Table 1. Band-gap energy of some solids
Material	$E_g$ (eV)
LuNiAl	0
LiAl	0
CuAlCl4	4.39
YbAlB4	0
YbFe2Al10	0
ScAlAu2	0
Al0.8Ga0.2Sb	1.49
PdAuScAl	0
Al2CdSe4	2.95
AlN	6.2